Barium metaborate's band gap is 6.2 eV.

With a band gap of 2.99 eV, Pb5(VO4)3Cl is a semiconductor.

Bi4BrI3O4 is a semiconductor with a band gap of approximately 1.78 eV.

EuV2BiO8 possesses a band gap of about 2.64 eV.

Consider SbNbO4, which has a band gap of approximately 3.1 eV.

The conduction band of CaCuO2 lies approximately 1.5 eV above its valence band.